| Material | Energy gap (eV) |
|---|---|
| BiI3 | 1.7 |
| Cs2PtI6 | 1.3 |
| AuTeI | 0.9 |
| Cs2SnI0.43Cl5.57 | 3.32 |
| BiSeI | 1.32 |
| Hg3S2I2 | 2.25 |